For Nd4(GeS4)3, the forbidden gap is around 2.62 eV.

CeNi2Ge2 is metallic, so its forbidden gap is 0 eV.

TaIrGe has a 1.64 eV forbidden gap.

The conduction band of Cu2CdGeS1.6Se2.4 lies around 1.61 eV above its valence band.